The forbidden gap is 0 eV for Ta3Si, 0.62 eV for Ba3SiO, 2.0 eV for SiSn2S4 and 0 eV for Ir2Si2Th.